Values from experiment

By experiment, one obtains for CuCrO2 (R-3m, powder, delafossite 3R, 298 K) a formation enthalpy of -670.8 kJ/mol.
Measurements on TlAgTe2 (I-4m2, 298 K) yield a formation enthalpy of -62.1 kJ/mol.